Table 7. Band-gap energy of some solids
Material	E_g (eV)
Ba₃Sc₂Cu₂Se₂O₅	3.09
barium molybdate (BaMoO₄)	4.43